Some typical values of the gap are 7.52 eV for BaAlBO3F2, 1.6 eV for BaSe3, 2.8 eV for BaIn2O4 and 8.3 eV for BaBrF.